Experimental results

| formula | value [K], experimental |
|---|---|
| MnSe (Fm-3m, powder): Néel temperature (antiferromagnetic order, fcc type II) of rock-salt MnSe with 40% of the Se replaced by Te, down from 132 K at 10% Te | 118 |
| Ba(AsPd)2 (P4/mmm): Calorimetric Debye temperature of the unchanged P4/mmm (CeMg2Si2-type) polymorph of BaPd2As2, higher than the 144 K of the ThCr2Si2-type I4/mmm polymorph measured in the same work; the value itself, not a difference | 259 |
| MnAl (P4/mmm, polycrystal): Ferromagnetic Curie temperature (the value itself, not a shift) of Mn-rich L1_0 tau-MnAl doped with 1.6 at.% Zn, Mn54Al44.4Zn1.6, in which Zn nominally replaces Al rather than Mn | 645 |
| CaBr2 (Pnnm): Temperature of the ferroelastic transition of CaBr2 between the orthorhombic CaCl2-type phase (Pnnm, stable below) and the tetragonal rutile-type phase (P42/mnm, stable above) | 778 |
| Mn3Sn (P63/mmc, powder): Néel temperature: paramagnetic above, non-collinear inverse triangular (120°) antiferromagnetic order of the Mn spins below | 430 |
| MgB2 (P6/mmm): Superconducting transition temperature of MgB2 with 1.5% of the Mg replaced by Fe (38.8 K undoped) | 34.9 |
| Mo (Im-3m, polycrystal): Upper bracket on the melting temperature of Mo under a pressure of 31(3) GPa: the sample melted on heating to this temperature (+/-75 K) and was still solid at 3311(75) K; part of a melting curve that rises steeply with pressure | 3439 |
| Ba3Cr2O8 (R-3m): Cooperative Jahn-Teller (orbital ordering, R-3m to C2/c) transition temperature with 97% of the Ba replaced by Sr (Ba0.1Sr2.9Cr2O8): 260 K, against 70 K in Ba3Cr2O8 and 285 K in Sr3Cr2O8; the transition vanishes at intermediate Sr contents | 260 |